Y2Ta2O5N2 has a forbidden gap of about 2.2 eV.

VO2 (E_g = 0.65 eV) is a semiconductor.

Take the forbidden gap of Bi2ZnOB2O6 to be 3.03 eV.

Take the forbidden gap of TiOF2 to be 2.97 eV.

Zn0.5Mg0.5Ga2O4 is characterized by a forbidden gap of 4.75 eV.

Bi2Ti2O7 is a semiconductor whose forbidden gap is around 3.0 eV.